For K₂V₃O₈, $E_g$ = 0.5 eV. The band gap of V₃Au is 0 eV, as it is metallic. For VC0.5, the band gap is zero. $E_g$(Lu0.5Ho0.5VO4) = 3.68 eV. What is the band gap of V₁₁Ge₈? It has none, as it is a metal. What is the band gap of UPd₂Al₃? It has none, as it is a metal.